| Compound | Band-gap energy (eV) |
|---|---|
| argentous fluoride | 2.8 |
| Sn₃PO₄F₃ | 4.31 |
| rubidium fluoride (RbF) | 10.3 |
| titanium oxydifluoride (TiOF₂) | 2.97 |